Values from experiment

Task: give the experimental result for CdC12O2N10H12 (P21/c, 296 K).
Answer: unit cell 9.9 Å³ per atom

Task: give the experimental result for Al(FeB)2 (Cmmm, 293 K).
Answer: unit cell a = 2.92 Å, b = 11.03 Å, c = 2.87 Å

Task: give the experimental result for K2PaF7 (C2/c, 100 K).
Answer: unit cell 15.2 Å³ per atom

Task: give the experimental result for Mn0.92Fe1.08AlB2 (Cmmm).
Answer: unit cell a = 2.93 Å, b = 11.02 Å, c = 2.9 Å